| Material | Eg (eV) |
|---|---|
| RhSe3 | 0.7 |
| Rb4GeP4Se12 | 2.0 |
| Li0.5Ag0.5GaSe2 | 2.2 |
| Pb0.6Ge0.4Se | 0.4 |